AgF₂
Band gap: 2.2 eV

BaFMgBi
Band gap: 0.9 eV